Triiron silicide (Fe3Si) is a metal (Eg = 0 eV). CeRhAl4Si2 is a metallic conductor, and has no band gap.